## ZrS3 (P21/m, monoclinic ZrS3 type)
Experimental results
highest zone-centre phonon: 527 cm⁻¹

## GaS (P63/mmc, hexagonal layered, 300 K)
Experimental results
highest zone-centre phonon: 360 cm⁻¹

## InSb0.12As0.88 (F-43m, zinc blende)
Experimental results
highest zone-centre phonon: 214 cm⁻¹

## Si (P63/mmc, 4-layer polytype, powder)
Experimental results
highest zone-centre phonon: 516 cm⁻¹

## NaH2N (Fddd, powder, 295 K)
Experimental results
highest zone-centre phonon: 3260 cm⁻¹

## AgInSe2 (I-42d)
Experimental results
highest zone-centre phonon: 219 cm⁻¹

## Fe2O3 (R-3c, film, hematite (alpha))
Experimental results
highest zone-centre phonon: 611 cm⁻¹

## YPO4 (I41/amd)
Experimental results
highest zone-centre phonon: 1060 cm⁻¹

## ThO2 (Fm-3m)
Experimental results
highest zone-centre phonon: 466 cm⁻¹

## BaZr(GeO3)3 (P-6c2, powder)
Experimental results
highest zone-centre phonon: 908 cm⁻¹

## CeVO4 (I41/a, powder)
Experimental results
highest zone-centre phonon: 827 cm⁻¹

## ZnCu2SnS4 (I-4)
Experimental results
highest zone-centre phonon: 352 cm⁻¹

## CrSiTe3 (R-3)
Experimental results
highest zone-centre phonon: 518 cm⁻¹

## NaCNO (R-3m)
Experimental results
highest zone-centre phonon: 2180 cm⁻¹

## Zn2SnO4 (Fd-3m, ceramic, inverse spinel, 300 K)
Experimental results
highest zone-centre phonon: 667 cm⁻¹

## Sn3PO4F3 (R3, powder)
Experimental results
highest zone-centre phonon: 1060 cm⁻¹

## MgAlB4 (P6/mmm)
Experimental results
highest zone-centre phonon: 941 cm⁻¹

## Na5Bi(WO4)4 (I41/a, powder)
Experimental results
highest zone-centre phonon: 935 cm⁻¹

## ZrAs2 (Pnma, orthorhombic PbCl2-type, 300 K)
Experimental results
highest zone-centre phonon: 276 cm⁻¹

## MnO (Fm-3m, rhombohedrally distorted rock salt, type-II antiferromagnetic, 4.3 K)
Experimental results
highest zone-centre phonon: 294 cm⁻¹

## MgO (Fm-3m, rocksalt, 300 K)
Experimental results
highest zone-centre phonon: 396 cm⁻¹

## ZnGa2Se4 (I-42m)
Experimental results
highest zone-centre phonon: 265 cm⁻¹

## Mn2P2(SeS)3 (R-3, 3.5 K)
Experimental results
highest zone-centre phonon: 573 cm⁻¹

## Ca(OH)2 (P-3m1)
Experimental results
highest zone-centre phonon: 3620 cm⁻¹

## MnS (Fm-3m, rock salt)
Experimental results
highest zone-centre phonon: 185 cm⁻¹

## Bi2Se3 (R-3m, rhombohedral)
Experimental results
highest zone-centre phonon: 174 cm⁻¹

## Pb0.4Sn0.4In0.2Te (Fm-3m, 1.7 K)
Experimental results
highest zone-centre phonon: 39 cm⁻¹

## BS (R-3m, powder, rhombohedral layered r-BS)
Experimental results
highest zone-centre phonon: 1040 cm⁻¹

## Nb3Sb (Pm-3n, 33 K)
Experimental results
highest zone-centre phonon: 265 cm⁻¹

## FeHO2 (Pnma, powder)
Experimental results
highest zone-centre phonon: 3130 cm⁻¹

## Sr2MgSi2O7 (P-421m, powder)
Experimental results
highest zone-centre phonon: 1010 cm⁻¹

## Be0.99Zn2.01Se3 (F-43m)
Experimental results
highest zone-centre phonon: 466 cm⁻¹